Cu0.88Ga0.815Ge0.17S2
Gap: 2.15 eV

BaCu2Ge0.3Sn0.7Se4
Gap: 1.57 eV

copper(I) selenide (Cu₂Se)
Gap: 1.2 eV

CuBiS₂
Gap: 1.65 eV

copper aluminum selenide
Gap: 2.67 eV

CuBS₂
Gap: 3.61 eV